Measured properties

composition, source, unit cell
"CdH6C2 (P21/c, 150 K)", lab-measured, 11.16 Å³ per atom
"Cs3Rh2Cl9 (P63/mmc, powder, 295 K)", lab-measured, "a = 7.171 Å, c = 17.78 Å"
"C3H6As4O3 (P-1, 295 K)", lab-measured, 13.35 Å³ per atom
"Nd4CdIr (F-43m, powder)", lab-measured, a = 13.91 Å
KSbF4 (Pmmn), lab-measured, "a = 11.57 Å, b = 16.3 Å, c = 4.546 Å, 17.86 Å³ per atom"
BeAl2O4 (Pnma), lab-measured, "a = 9.39 Å, b = 5.47 Å, c = 4.42 Å, 8.11 Å³ per atom"
"B5Pb2IO9 (Pnn2, 293 K)", lab-measured, "a = 11.561 Å, b = 11.7 Å, c = 6.524 Å, 12.98 Å³ per atom"
SrSi2 (I41/amd), lab-measured, "a = 4.438 Å, c = 13.83 Å"